Take the band gap of SnSe0.87S0.1I0.03 to be 0.93 eV. Another example is Cu2HgSnS4, with a band gap of around 0.9 eV. CuGaSnSe4 is characterized by a band gap of about 1.42 eV. PbSnS3 is characterized by a band gap of 1.05 eV. Bismuth tin oxide possesses a band gap of about 2.75 eV. PtSn is a metal, with no band gap.